Experiment gives Al2Fe3(SiO4)3 (Ia-3d, polycrystal) a shear modulus of 92.1 GPa. Experiment gives BaLiF3 (Pm-3m) a shear modulus of 45.9 GPa.